Some typical values of the band gap are 1.99 eV for ZnCd2Se3, 0 eV for HfZn2, 4.9 eV for Zn3Pb3TeP2O14, 3.7 eV for ZnLu2S4, 2.9 eV for Zn2In2O5, 3.38 eV for lithium zinc thiophosphate, 2.61 eV for Zn0.92Cd0.08Se, 3.9 eV for ZnBaOS, 2.23 eV for Cd0.37Zn0.63Se and 1.82 eV for zinc indium selenide (ZnIn2Se4).